Measured properties

Na3Co2SbO6 (C2/m, 297 K) | lab-measured | unit cell a = 5.371 Å, b = 9.289 Å, c = 5.653 Å